K2Cu2GeS4
Band gap: 2.3 eV

K2Ag2GeSe4
Band gap: 2.0 eV

Ge0.8Si0.2
Band gap: 0.86 eV

GeZr3
Band gap: 0 eV

ScGe2
Band gap: 0 eV

BaGe3
Band gap: 0 eV

LiGe2N3
Band gap: 4.16 eV

Mg2Ge0.4Si0.6
Band gap: 0.75 eV

Si0.068Ge0.916Sn0.016
Band gap: 0.71 eV

Sr2MnGe2OS6
Band gap: 3.2 eV